VH0.5 has no band gap: it is a metal.

Eg(V5O9) = 0.2 eV.

For RbV3Sb5, the band gap is zero.

It takes about 3.0 eV to lift an electron across the band gap of Lu0.5Tb0.5VO4.